Fe2GeS4 exhibits a band gap of 1.36 eV. For FeSn, the band gap is zero. For KBiFe2O5, $E_g$ = 1.6 eV. The band gap of Zr2Fe is 0 eV, as it is metallic.